formula, source, direction of the moments
"K2MnS2 (Ibam, turning in a cycloid, at 4 K, by neutron diffraction, on a single crystal)", lab-measured, in the plane perpendicular to the 6.2 Å axis
"BaMn2P2 (I4/mmm, down to 2 K, by magnetic susceptibility, on a single crystal)", lab-measured, along c